Values from experiment

U2SN2 (P-3m1, for U, 4 K) by measurement -> ordered moment 1.4 μB
MnPSe3 (R-3, powder, layered rhombohedral, for Mn, 15 K) by measurement -> ordered moment 4.666 μB
Sr2FeWO6 (P21/c, powder, for Fe, 10 K) by measurement -> ordered moment 3.86 μB
TbH2 (Fm-3m, for Tb, 4.6 K) by measurement -> ordered moment 7.6 μB
EuCo2P2 (I4/mmm, give or take 0.1, at 15 K, by neutron diffraction, on a single crystal, for Eu) by measurement -> ordered moment 6.9 μB
BaCu2Si2O7 (Pnma, at 1.5 K, by neutron diffraction, on a single crystal, for Cu) by measurement -> ordered moment 0.15 μB
La2LiOsO6 (P21/c, powder, for Os, 3.5 K) by measurement -> ordered moment 1.81 μB
Mn2InSbO6 (R3, for Mn, 2 K) by measurement -> ordered moment 3.2 μB
CeAuGe (P63mc, powder, for Ce, 1.5 K) by measurement -> ordered moment 1.05 μB
NaMnO2 (C2/m, for Mn) by measurement -> ordered moment 2.92 μB
NpSb (Fm-3m, by neutron diffraction, on a polycrystal, for Np) by measurement -> ordered moment 2.5 μB
PrFeAsO (Cmme, powder, orthorhombic Cmma (distorted ZrCuSiAs type), for Fe, 30 K) by measurement -> ordered moment 0.35 μB
Tb2Ni1.78In (P4/mbm, for Tb, 1.6 K) by measurement -> ordered moment 7.55 μB
CeAu2Si2 (I4/mmm, for Ce, 5 K) by measurement -> ordered moment 1.29 μB
V1.066Fe0.934 (Pm-3m, for Fe, 77 K) by measurement -> ordered moment 0.7 μB
BaLa2MnS5 (I4/mcm, at 7 K, by neutron diffraction, on a powder, for Mn) by measurement -> ordered moment 4.21 μB
Fe2.92GeTe2 (P63/mmc, for Fe, 2 K) by measurement -> ordered moment 1.28 μB
Ba2NdRuO6 (P21/c, powder, for Ru, 7 K) by measurement -> ordered moment 2.2 μB
CeMnGe (P4/nmm, powder, for Ce, 2 K) by measurement -> ordered moment 2.24 μB
LuMn6Ge6 (P6/mmm, powder, for Mn, 300 K) by measurement -> ordered moment 1.86 μB
NdRhIn5 (P4/mmm, tetragonal HoCoGa5 type, for Nd, 1.6 K) by measurement -> ordered moment 2.61 μB
CrCl3 (R-3, for Cr, 5.5 K) by measurement -> ordered moment 2.86 μB
SrLaMnO4 (I4/mmm, for Mn) by measurement -> ordered moment 3.06 μB
Cu0.953Zn0.047GeO3 (Pmma, for Cu) by measurement -> ordered moment 0.19 μB
Nd3RuO7 (P21/m, powder, low-temperature monoclinic, for Ru, 1.5 K) by measurement -> ordered moment 2.86 μB
Ca2CuO2Cl2 (I4/mmm, for Cu) by measurement -> ordered moment 0.25 μB
Ba0.85K0.15Fe2As2 (Fmmm, for Fe, 1.7 K) by measurement -> ordered moment 0.702 μB
CrSb2 (Pnnm, orthorhombic marcasite, for Cr) by measurement -> ordered moment 1.9 μB
SrMnBi2 (I4/mmm, for Mn, 10 K) by measurement -> ordered moment 3.75 μB
YMn2Ge2 (I4/mmm, powder, for Mn, 2 K) by measurement -> ordered moment 2.23 μB
Mn0.97Li0.03Te (P63/mmc, for Mn, 90 K) by measurement -> ordered moment 4.29 μB
Cu0.9926Zn0.0074GeO3 (Pmma, for Cu) by measurement -> ordered moment 0.14 μB